PrOs4P12
Band gap: 0 eV

Pr3WO6Cl3
Band gap: 3.34 eV

platinum
Band gap: 0 eV

PtBiSe
Band gap: 0 eV